Experimental results

- Co (Fm-3m): Enthalpy change of cobalt on going from fcc to hcp, H(hcp) minus H(fcc) (negative: hcp is lower), literature experimental value: value (lab-measured) -0.0044 eV/atom
- Cu (Fm-3m, 1350 K): Mixing enthalpy of disordered fcc Cu with 20 at.% Pd at 1350 K, per atom of alloy, relative to pure solid Cu and Pd (negative is exothermic): value (lab-measured) -0.07935 eV/atom